Table 9. Bandgap of some solids
Material	$E_g$ (eV)
TaSi2	0
BiTaO4	2.7
Y2Ta2O5N2	2.2
Ta2AlC	0
LiNb0.94Ta0.06O3	3.87
Zn3Ta2O8	4.5
Tl3TaS4	2.6
Cu3TaS4	2.75
CuTa2O6	2.4
GeTa3	0